Table 4. Band-gap energy of some solids
Material	E_g (eV)
NaYbSe2	1.9
Ga2Se1.2Te1.8	1.3
BaHgSe2	1.56
SnZrSe3	1.07